La5Ti2AgS5O7
Band-gap energy: 2.2 eV

BaTi4O9
Band-gap energy: 3.7 eV

Ti0.75Zr0.25
Band-gap energy: 0 eV

Ti2CuS4
Band-gap energy: 0 eV